The band gap of CFe2Si2Y2 is 0 eV, as it is metallic. Na4MgSi2Se6 is a semiconductor whose band gap is 2.85 eV. The valence and conduction bands of Y4S3(Si2O7) are separated by about 3.6 eV. Zr5Si3 has no band gap: it is a metal.